Bi2PdO4 (P4/ncc, powder, tetragonal P4/ncc, 298 K) | measured | unit cell a = 8.623 Å, c = 5.91 Å
CaMnO3 (Pnma, polycrystal, 97% dense, 295 K) | measured | unit cell a = 5.282 Å, b = 7.457 Å, c = 5.27 Å
H12C5N2O (C2/c, 200 K) | measured | unit cell 8.28 Å³ per atom
C10H12CdN10O12 (P-1, 295 K) | measured | unit cell 10.02 Å³ per atom
CaCo1.86As2 (I4/mmm) | measured | unit cell a = 3.984 Å, c = 10.273 Å
Ba3BP3O12 (Ibca) | measured | unit cell a = 7.102 Å, b = 14.296 Å, c = 22.211 Å, 14.84 Å³ per atom
HoCuW2O8 (P2/c) | measured | unit cell 12.17 Å³ per atom
C13H6F4O4S (P212121, 120 K) | measured | unit cell a = 6.252 Å, b = 7.372 Å, c = 26.471 Å, 10.89 Å³ per atom
Mn1.7Fe1.3Sn (P63/mmc) | measured | unit cell a = 5.548 Å, c = 4.432 Å
KCdAu3(CN)6 (P312, 295 K) | measured | unit cell a = 6.858 Å, c = 8.225 Å
CaFe4As3 (Pnma, 100 K) | measured | unit cell a = 11.865 Å, b = 3.731 Å, c = 11.561 Å, 15.99 Å³ per atom
Sr2ScO3Cl (P4/nmm) | measured | unit cell a = 4.081 Å, c = 14.111 Å
Zn2NCl (Pna21) | measured | unit cell b = 7.388 Å
Na2AuAs (Cmcm) | measured | unit cell b = 7.129 Å
Ho2Au5F21 (P-1) | measured | unit cell 15.14 Å³ per atom
Ba2FeSbS5 (Pnma, 293 K) | measured | unit cell a = 12.128 Å, b = 8.852 Å, c = 8.917 Å, 26.59 Å³ per atom
C6H7N2S (P-1, 293 K) | measured | unit cell 10.66 Å³ per atom
Al2ZnS4 (Fd-3m) | measured | unit cell a = 10.005 Å, 17.88 Å³ per atom
Mg0.9Cu0.1Cr2O4 (Fd-3m, cubic spinel, 295 K) | measured | unit cell a = 8.333 Å
CoH14C6N2Cl4 (P21/c, 120 K) | measured | unit cell 10.79 Å³ per atom
DyNi3Al9 (R32) | measured | unit cell a = 7.272 Å, c = 27.344 Å
CePO4 (P21/c, powder) | measured | unit cell b = 7.025 Å
LiPPbO4 (Pna21) | measured | unit cell a = 7.945 Å, b = 18.46 Å, c = 4.928 Å, 12.91 Å³ per atom
Pd4Se (P-421c) | measured | unit cell a = 5.23 Å, c = 5.646 Å
GdCu5 (P6/mmm) | measured | unit cell a = 5.017 Å, c = 4.129 Å
CeCu2Si1.144Ge0.856 (I4/mmm, 1.6 K) | measured | unit cell a = 4.091 Å, c = 9.908 Å
K3SbO3 (P213, 293 K) | measured | unit cell a = 8.352 Å, 20.81 Å³ per atom
CeB4 (P4/mbm) | measured | unit cell a = 7.208 Å, c = 4.091 Å
Li2P2PdO7 (Imma, powder) | measured | unit cell a = 12.586 Å, b = 7.495 Å, c = 5.812 Å
Ca3BiN (Pm-3m) | measured | unit cell a = 4.888 Å, 23.36 Å³ per atom
Cs6MnSe4 (P63mc) | measured | unit cell a = 10.96 Å, c = 8.581 Å
TiC (Fm-3m) | measured | unit cell a = 4.324 Å